Table 6. Band gap of some solids
Material	Eg (eV)
SrHfO3	6.1
Sr3Sc2Cu2Se2O5	2.9
SrCsFe4As4	0
SrPt2Sb2	0
Sr3Sc2Ag2Se2O5	2.4
Sr2V2O7	2.97